What is the bandgap of KF? It is 10.8 eV.

Na0.3K0.7Ag2PS4 is known to have a bandgap of about 2.89 eV.

For K2Cu2GeS4, the bandgap is 2.3 eV.

KEuGeS4 has a bandgap of 1.71 eV.

KHfCuSe3 is known to have a bandgap of about 1.3 eV.

With a bandgap of 1.8 eV, KCuCe2S6 is a semiconductor.